Fe₁₀Ti₁₀O₃₅ is a semiconductor. Its band gap is around 2.5 eV. It takes approximately 1.07 eV to lift an electron across the band gap of titanium trisulfide (TiS₃). Another example is cadmium titanium oxide (CdTiO₃), with a band gap of about 2.8 eV. Ti₂GeC has no band gap: it is a metal. It takes around 1.8 eV to lift an electron across the band gap of Y0.667Cu3Ti4O12. What is the band gap of Ti₂AlC? It has none, as it is a metal.